For Cu6Si6O18, E_g = 3.52 eV.

The valence and conduction bands of Li2B4O7 are separated by 10.1 eV.